E_g(thulium oxide (Tm₂O₃)) = 5.4 eV.

Thulium vanadate (TmVO₄) has an energy gap of about 3.7 eV.

TmSbPd is characterized by an energy gap of 0.09 eV.

The accepted value for the energy gap of thulium orthochromite (TmCrO₃) is approximately 3.29 eV.

For thulium (Tm), the energy gap is zero.

For LaTmS₃, E_g = 1.6 eV.

Lu0.5Tm0.5VO4 is a wide-gap material with an energy gap of about 3.66 eV.

The energy gap of Tl₂HgGeSe₄ (1.28 eV) is narrower than that of thallium sesquioxide (1.4 eV).

Nb₃Tl has no energy gap: it is a metal.